Table 1. Bandgap of some solids
Material	E_g (eV)
Fe1.4Ga0.6O3	2.46
iron(III) oxide	2.2
triiron aluminide (Fe3Al)	0
lithium iron(III) pyrophosphate (LiFeP2O7)	2.58
PtFe	0
La4FeSb2S10	1.0
copper iron tin sulfide (Cu2FeSnS4)	1.5
ferrous chromite (FeCr2O4)	2.5
UFe2Ge2	0
BaFe2S3	0.16